- HoPd3S4 (Pm-3n, from the magnetic susceptibility, on a polycrystal): effective paramagnetic moment (measured) 10 μB
- UO2 (Fm-3m, up to 350 K, from the magnetic susceptibility, on a single crystal): effective paramagnetic moment (measured) 3.1 μB
- GdTaO4 (C2/c, fitted from 50 to 300 K, from a Curie–Weiss fit, on a polycrystal): effective paramagnetic moment (measured) 8.1 μB
- Ce3Cd2As6 (C2/m, fitted above 150 K, from a Curie–Weiss fit, on a single crystal): effective paramagnetic moment (measured) 2.6 μB
- Ho2CoGa8 (P4/mmm, along c, from the magnetic susceptibility, on a single crystal): effective paramagnetic moment (measured) 11 μB
- ErTaO4 (C2/c): effective paramagnetic moment (measured) 9.4 μB